Some typical values of the bandgap are 4.97 eV for magnesium molybdate (MgMoO4), 2.3 eV for Mg(ScSe2)2, 2.6 eV for magnesium arsenide, 2.96 eV for MgGa2Se4 (I-4), 3.7 eV for LiLaMgWO6, 6.89 eV for Ba1.9Eu0.1MgSi2O7, 2.7 eV for Mg0.375Mn0.625GeN2, 0 eV for MgNi3C, 0 eV for magnesium diboride and 2.62 eV for Li2MgSnSe4.